UIn3 is metallic, so its bandgap is 0 eV. For Li2In2GeS6, E_g = 3.45 eV. For CePdIn, the bandgap is zero. NaIn0.9Fe0.1O2's bandgap is around 2.8 eV. Ga0.917In0.083As0.079Sb0.921 (E_g = 0.62 eV) is a semiconductor. With a bandgap of 0.7 eV, Hg5In2Te8 is a semiconductor.